| Crystal | Gap (eV) |
|---|---|
| AuGa | 0 |
| FeGa5U | 0 |
| Gd3Ga5O12 | 5.7 |
| CuGa3S5 | 2.4 |
| CuGa0.25In0.75Se2 | 1.13 |
| Ga4SnS7 | 3.1 |